Values from experiment

| composition | value [In atoms per Al atom], measured |
|---|---|
| In2Se3 (P61): In/Al molar ratio at the edge of the single-phase field of (AlxIn1-x)2Se3 with the gamma-In2Se3 structure: with more Al than this (Al/In above 1/20) the gamma-type alloy is present alone and its unit-cell parameters decrease continuously with Al content, while with less Al it coexists with layered alpha-In2Se3 | 20 |